ThAsSe is a metal (Eg = 0 eV). AgAs2La has no forbidden gap: it is a metal.